Al0.44In0.56P
Band-gap energy: 2.33 eV

hafnium trialuminide (HfAl3)
Band-gap energy: 0 eV

CuAlGaO4
Band-gap energy: 1.87 eV

PrV2Al20
Band-gap energy: 0 eV

PuAl2
Band-gap energy: 0 eV

UPd2Al3
Band-gap energy: 0 eV

Er2Al3Si2
Band-gap energy: 0 eV

Zr3Al2
Band-gap energy: 0 eV

nickel monoaluminide (NiAl)
Band-gap energy: 0 eV

silver aluminium telluride
Band-gap energy: 2.27 eV